cuprous chromite (CuCrO₂)
Band gap: 3.2 eV

LiCu₃TiSe₄
Band gap: 1.86 eV

dysprosium orthovanadate (DyVO₄)
Band gap: 3.72 eV

dysprosium chromite (DyCrO₃)
Band gap: 3.28 eV

CsZnDyTe₃
Band gap: 2.12 eV

Bi0.6Dy0.4VO4
Band gap: 2.62 eV

Dy(FeGe)₂
Band gap: 0 eV

Cu₃DyS₃
Band gap: 1.6 eV

CdDy₂S₄
Band gap: 2.5 eV

CsDyZnS₃
Band gap: 3.84 eV